Measured properties

## CoRuFeSi (F-43m)
Measured results
unit cell: a = 5.77 Å

## RbScAs2O7 (P21/c)
Measured results
unit cell: a = 7.837 Å, b = 10.625 Å, c = 8.778 Å

## Fe4P2O9 (P21/c)
Measured results
unit cell: 11.23 Å³ per atom

## K(CoS)2 (I4/mmm, powder)
Measured results
unit cell: c = 13.063 Å

## Nb2CS2 (P-3m1)
Measured results
unit cell: a = 3.269 Å, c = 8.547 Å, 15.82 Å³ per atom

## Na2RuO3 (C2/c)
Measured results
unit cell: 11.30 Å³ per atom

## LaPt3Si (P4mm, tetragonal CePt3B-type)
Measured results
unit cell: a = 4.115 Å, c = 5.438 Å

## NaAmH9C6O8 (P213, 100 K)
Measured results
unit cell: a = 10.597 Å, 11.90 Å³ per atom